Values from experiment

Fe1.75Mn0.25CrAl (Fm-3m, 2 K) | measured | saturation moment per atom 0.34 μB
Ni2MnIn (Fm-3m) | measured | saturation moment per atom 1.1 μB
PrTiFe11 (I4/mmm, 10 K) | measured | saturation moment per atom 1.7 μB
Pt0.4Au0.6MnSb (F-43m) | measured | saturation moment per atom 1.4 μB
NdFe2Ge2 (I4/mmm, along c, 2 K) | measured | saturation moment per atom 0.64 μB
VFeCoSi (Fm-3m, 10 K) | measured | saturation moment per atom 0.53 μB
MnPt0.5Ir0.5Sn (F-43m, cubic half-Heusler, 5 K) | measured | saturation moment per atom 0.93 μB
GdMn3Cr3Sn6 (P6/mmm, 4.2 K) | measured | saturation moment per atom 0.13 μB
UCu0.9Sb2 (P4/nmm, 1.9 K) | measured | saturation moment per atom 0.43 μB
La2MnNiO6 (P21/c, polycrystal, 5 K) | measured | saturation moment per atom 0.42 μB
GaFeO3 (Pna21, ceramic, orthorhombic Pc2_1n, 5 K) | measured | saturation moment per atom 0.09 μB
GdCo5 (P6/mmm) | measured | saturation moment per atom 0.27 μB
UCoAs2 (P4/nmm) | measured | saturation moment per atom 0.45 μB
La(MnGe)2 (I4/mmm, 10 K) | measured | saturation moment per atom 0.62 μB
NdMn6Sn6 (Immm, 2 K) | measured | saturation moment per atom 1.2 μB
HoCo4Ga (P6/mmm, 4 K) | measured | saturation moment per atom 0.8 μB
EuSe2 (I4/mcm, tetragonal, 2 K) | measured | saturation moment per atom 2.3 μB
Fe2N0.72 (P6322, powder, hexagonal epsilon, 80 K) | measured | saturation moment per atom 1.2 μB
Ba3LaCoReWO12 (R-3m, 1.8 K) | measured | saturation moment per atom 0.1 μB
MnGaCoNi (Fm-3m, 6 K) | measured | saturation moment per atom 1.1 μB
Fe3O4 (Fd-3m, 5 K) | measured | saturation moment per atom 0.58 μB
USbSe (P4/nmm, 5 K) | measured | saturation moment per atom 0.56 μB
GdMg2Cu9 (P63/mmc) | measured | saturation moment per atom 0.58 μB
EuFeRuAs2 (I4/mmm, 2 K) | measured | saturation moment per atom 1.4 μB
EuPtSi3 (I4mm, tetragonal BaNiSn3-type, 2 K) | measured | saturation moment per atom 1.4 μB
Sr2FeReO6 (I4/m, polycrystal, 4 K) | measured | saturation moment per atom 0.32 μB
TbCo4Ga (P6/mmm, 4 K) | measured | saturation moment per atom 0.67 μB
SrRuO3 (Pnma, film, 16 nm) | measured | saturation moment per atom 0.3 μB
UCo0.98Ru0.02Al (P-62m) | measured | saturation moment per atom 0.12 μB
Mn3Sn0.2Zn0.8C (Pm-3m, cubic antiperovskite, 5 K) | measured | saturation moment per atom 0.69 μB
Ho (P63/mmc) | measured | saturation moment per atom 10 μB
Ni3Fe (Pm-3m) | measured | saturation moment per atom 1.2 μB